Band gap
- molybdic anhydride (MoO3): 3.0 eV
- trinickel tellurate (Ni3TeO6): 2.6 eV